The conduction band of MgZn₃Te₄ lies 2.4 eV above its valence band.

$E_g$(Sr₂MgSi₂O₇) = 7.0 eV.

The energy gap is 3.2 eV in CaMg₂N₂, against 2.6 eV in Mg₃As₂.

What is the energy gap of MgB₇? It is 1.9 eV.

CaMgSi has an energy gap of 0.26 eV.

Cd0.45Mg0.55Se has an energy gap of 2.82 eV.

Mg2Ge0.2Si0.8 ($E_g$ = 0.79 eV) is a semiconductor.

Another example is Cs₂MgGe₃Se₈, with an energy gap of about 2.04 eV.

The valence and conduction bands of MgEr₂S₄ are separated by 2.38 eV.